NaGe3P3
Band-gap energy: 2.06 eV

SrMnGe2O6
Band-gap energy: 3.39 eV

Mo5Ge3
Band-gap energy: 0 eV

Pb5Ge3O11
Band-gap energy: 3.2 eV

Ru2Ge3 (high-temperature)
Band-gap energy: 0.34 eV

Na8Mn2(Ge2Se6)2
Band-gap energy: 1.95 eV